AlPtU has no forbidden gap: it is a metal.

UPt2Sn has no forbidden gap: it is a metal.